The energy gap of K0.3MoO3 is 0.15 eV. For K2ZnS2, E_g = 3.9 eV. The conduction band of KAgCdS2 lies 1.92 eV above its valence band. KNb3O8 is a wide-gap material whose energy gap is approximately 3.7 eV. K2Cu2GeS4 is a semiconductor. Its energy gap is 2.3 eV. KSnAsS5's energy gap is about 2.11 eV. KBiO3 possesses an energy gap of 2.04 eV. K2Ag2Sn2S6 (E_g = 2.43 eV) is a semiconductor. KB3P2S10 (E_g = 3.49 eV) is a wide-gap material. KC6 has an energy gap of 0 eV. It is a metal.